Consider LiB3O5, which has a bandgap of about 7.78 eV. Take the bandgap of LiFeP2O7 to be 2.58 eV. LiTaO3 has a bandgap of 4.7 eV. Consider LiF, which has a bandgap of 13.7 eV. LiBr's bandgap is around 7.6 eV. LiAg3(RuO3)2 possesses a bandgap of approximately 0.1 eV.